Laboratory data

In the laboratory, H10C5S5N2 (P-1, 293 K) shows a unit cell of 12.41 Å³ per atom.

According to lab measurements, Mg0.97Zn0.03B2 (P6/mmm, 300 K) has a unit cell of a = 3.087 Å, c = 3.524 Å.

According to lab measurements, Mn2Ga2S5 (P-3m1, powder, 295 K) has a unit cell of c = 15.231 Å.

In the laboratory, ErAu3Al7 (R-3c, 295 K) shows a unit cell of c = 20.92 Å.

According to lab measurements, Cu2ZnSnS0.84Se3.16 (I-4) has a unit cell of a = 5.651 Å, c = 11.261 Å.

According to lab measurements, Rb2MoI6O18 (R-3) has a unit cell of a = 11.405 Å, c = 11.406 Å, 15.86 Å³ per atom.

In the laboratory, U(BO3)2 (C2, 296 K) shows a unit cell of a = 10.461 Å, b = 4.186 Å, c = 5.625 Å.

In the laboratory, Gd0.99Nd0.01ScO3 (Pnma) shows a unit cell of b = 7.931 Å.